The band gap of Sr2WO5 is 4.0 eV.

Consider Sr0.95Ti0.95Cu0.05O3, which has a band gap of approximately 3.27 eV.

Sr3BiN has a band gap of 0.89 eV.

The band gap of SrPd3O4 is approximately 0.22 eV.